Tl2Ge2Se5 ($E_g$ = 2.0 eV) is a semiconductor.

The band gap in TlBiS2 amounts to 0.4 eV.

It takes about 0.9 eV to lift an electron across the band gap of Tl2Hg3Te4.

Tl6SeI4 possesses a band gap of about 1.86 eV.